Gd2O3
Band gap: 5.3 eV

Gd2MoO6
Band gap: 3.28 eV

K2Hg3Ge2S8
Band gap: 2.7 eV

GeS0.15Se0.85
Band gap: 1.21 eV

Ge2Zr
Band gap: 0 eV

Cu1.10Ga1.09Ge0.91S4
Band gap: 2.49 eV